- Mn5Si3 (P63/mcm): unit cell (experimental) a = 6.9 Å, c = 4.81 Å, 12.4 Å³ per atom
- Ni1.95Mg0.05GeO4 (Fd-3m): unit cell (experimental) a = 8.22 Å
- HoMg (Pm-3m): unit cell (experimental) a = 3.76 Å, 26.5 Å³ per atom
- CuGa0.74In0.26Te2 (I-42d): unit cell (experimental) a = 6.04 Å, c = 12.05 Å
- K3H6C2PO8 (P-1, 296 K): unit cell (experimental) 12.3 Å³ per atom
- UB4 (P4/mbm): unit cell (experimental) a = 7.08 Å, c = 3.98 Å, 10.0 Å³ per atom
- Nb3Au (Pm-3n): unit cell (experimental) a = 5.21 Å, 17.7 Å³ per atom
- ZnP2H6O5 (P21/c): unit cell (experimental) 10.3 Å³ per atom
- K6Sn2Se7 (P21/c): unit cell (experimental) 33.7 Å³ per atom
- C2H3O2N5 (Iba2, 293 K): unit cell (experimental) a = 10.26 Å, b = 14.12 Å, c = 6.68 Å, 10.1 Å³ per atom
- Ba5TaNb3O15 (P-3m1, 298 K): unit cell (experimental) a = 5.8 Å, c = 11.8 Å
- SrLiSb (Pnma): unit cell (experimental) a = 8.04 Å, b = 4.82 Å, c = 8.45 Å, 27.3 Å³ per atom